Consider KLaGeS4, which has a band gap of 3.4 eV. K2HC3N3O3 possesses a band gap of 4.94 eV. Consider KInSn2S6, which has a band gap of 2.17 eV. Another example is KCa2Nb3O10, with a band gap of about 3.5 eV.